PrO2 is characterized by a forbidden gap of around 2.0 eV. The valence and conduction bands of NaAl11O17 are separated by 6.0 eV. C18H10Cl2O2S2 (Eg = 2.08 eV) is a semiconductor. With a forbidden gap of about 1.65 eV, ThSeO is a semiconductor.